The forbidden gap is 4.0 eV for AgCNO, 0 eV for AgMg3, 0.73 eV for AgTe and 2.8 eV for AgNbO3.